Another example is CuBiSeCl2, with an energy gap of 1.33 eV. Cd4P2Cl3 has an energy gap of 2.21 eV.